The band gap of NiTa₂ is 0 eV, as it is metallic.

TaAgSe₂O₇ is a wide-gap material. Its band gap is 3.55 eV.

What is the band gap of Ti₇₅Ta₂₅? It has none, as it is a metal.

YTaN₂O is characterized by a band gap of around 2.1 eV.

What is the band gap of Ta₃Pt? It has none, as it is a metal.

Ditantalum pentoxide's band gap is 4.0 eV.

KTaO₃ (perovskite) has a band gap of about 3.57 eV.

Another example is magnesium ditantalate (MgTa₂O₆), with a band gap of about 4.28 eV.

The band gap of CaTa₄O₁₁ is 4.4 eV.

Ta₃Si has no band gap: it is a metal.